Laboratory data

- CoPt3 (Pm-3m): Approximate Co fraction x at which the ferromagnetic Curie temperature of ordered Mn1-xCoxPt3 is lowest: replacing Co by Mn lowers the Curie temperature until about 40% of the Co is replaced, and more Mn raises it again: value (lab-measured) 0.6 Co fraction x in Mn1-xCoxPt3